Values from experiment

Researchers measured EuNi2As2 (I4/mmm, of the Eu moments, by neutron diffraction, on a single crystal, for Eu) and found that its Néel temperature is 15 K.

Researchers measured Mn3TeO6 (R-3, roughly, by magnetic susceptibility, on a single crystal and a polycrystal) and found that its Néel temperature is 23 K.

When Sr2CrO4 (I4/mmm, roughly, by magnetisation, on a polycrystal) is measured, the Néel temperature is 112 K.

Researchers measured FeS (P63/mmc, roughly) and found that its Néel temperature is 588 K.

Researchers measured Ce2Sb (I4/mmm, roughly, by resistivity, on a single crystal) and found that its Néel temperature is 8.2 K.

Researchers measured CoTa2O6 (P42/mnm) and found that its Néel temperature is 6.6 K.

Researchers measured EuMn2As2 (P-3m1, of the Mn moments, by heat capacity and susceptibility, on a single crystal, for Mn) and found that its Néel temperature is 142 K.

Researchers measured MnO3V (Pnma, of the Mn moments, by neutron diffraction, on a powder, for Mn) and found that its Néel temperature is 46.3 K.

When CeAu2Ge2 (I4/mmm, by thermal expansion) is measured, the Néel temperature is 15 K.

Researchers measured AlPtYb (Pnma) and found that its Néel temperature is 5.9 K.

When BaMn2Bi2 (I4/mmm, by neutron diffraction, on a single crystal) is measured, the Néel temperature is 387.2 K.

Researchers measured TbGa2 (P6/mmm) and found that its Néel temperature is 18.5 K.

Researchers measured LaErO3 (Pnma, by neutron diffraction, on a powder) and found that its Néel temperature is 2.4 K.

When Er2Sn2O7 (Fd-3m, give or take 0.005, by magnetisation measurements, on a powder) is measured, the Néel temperature is 0.108 K.

Researchers measured ErGa2 (P6/mmm) and found that its Néel temperature is 7.5 K.

When AuCrS2 (R-3m) is measured, the Néel temperature is 47 K.